La₄Re₆O₁₉
Energy gap: 0 eV

Re₂Zr
Energy gap: 0 eV

rhenium (Re)
Energy gap: 0 eV

rhenium selenide sulfide
Energy gap: 1.39 eV

RhSc
Energy gap: 0 eV

rhodium monophosphide (RhP)
Energy gap: 0 eV